Ho₂O₃ is known to have a forbidden gap of around 5.3 eV.

Hg is a metal (E_g = 0 eV).

TlHgCl₃'s forbidden gap is 2.74 eV.

For Cs₂HgSe₂(H₂O)₂, the forbidden gap is around 2.4 eV.